{"formula": "CrFeO3 (R-3c, 7 K)", "source": "measured", "unit cell": "a = 5.003 Å, c = 13.594 Å"}
{"formula": "Rb3AgO2 (P212121)", "source": "measured", "unit cell": "a = 12.8 Å, b = 12.848 Å, c = 14.329 Å, 24.55 Å³ per atom"}
{"formula": "Ba2LiOsO6 (Fm-3m, powder, 10 K)", "source": "measured", "unit cell": "a = 8.079 Å"}
{"formula": "H8PtC2N2O3 (P212121, 298 K)", "source": "measured", "unit cell": "a = 5.629 Å, b = 7.285 Å, c = 14.111 Å, 9.04 Å³ per atom"}
{"formula": "MnO (Fm-3m)", "source": "measured", "unit cell": "a = 4.44 Å, 10.94 Å³ per atom"}
{"formula": "InCo3SnS2 (R-3m, 298 K)", "source": "measured", "unit cell": "a = 5.312 Å, c = 13.478 Å"}
{"formula": "RbCO2N6 (P-1, 173 K)", "source": "measured", "unit cell": "13.90 Å³ per atom"}
{"formula": "Rb2IrF6 (P-3m1, 296 K)", "source": "measured", "unit cell": "a = 5.972 Å, c = 4.794 Å, 16.45 Å³ per atom"}